BAs exhibits a band gap of around 1.82 eV. How wide is the band gap in SnB2O3F2? It's 5.1 eV.